SrPt₂
Forbidden gap: 0 eV

SrLa₄Ti₄O₁₅
Forbidden gap: 3.82 eV

Na₂SrGeS₄
Forbidden gap: 3.8 eV

Sr₂SnS₅
Forbidden gap: 2.38 eV

SrEr₂S₄
Forbidden gap: 3.54 eV

Sr₂ScO₃CuS
Forbidden gap: 3.17 eV